PrZnAsO possesses a bandgap of about 1.9 eV.

For ZrRuAs, the bandgap is zero.

The conduction band of OsAs2 lies 0.9 eV above its valence band.

InAs0.76P0.24 is a semiconductor whose bandgap is around 0.61 eV.